Measured properties

compound & method & value [H atoms per Hf atom] \\
\hline
HfH2 (I4/mmm): Lowest H/Hf ratio x at which bulk H-deficient HfHx is still single-phase tetragonal; with more H vacancies (x from about 1.86 down to 1.78) it coexists with the cubic fcc hydride & experiment & 1.86 \\